The accepted value for the bandgap of KAgPSe3 is 2.39 eV. AgMg3 is a metal (E_g = 0 eV). AgBiSeO exhibits a bandgap of approximately 0.95 eV. What is the bandgap of Ag4Ge? It has none, as it is a metal.